The energy gap is 0.94 eV for Al0.2Ga0.8Sb, 2.49 eV for Cs3Bi1.34Sb0.66Br9, 0.1 eV for InAs0.4Sb0.6 and 1.32 eV for Pb5Sb4S11.